Some typical values of the band gap are 0 eV for Mo₆S₈Tb, 2.66 eV for K₂Ag₂SnS₄, 2.34 eV for Ce₂SiS₅, 1.41 eV for SnS0.34Se1.66, 4.2 eV for CdAl₂S₄ and 0.4 eV for CoPS.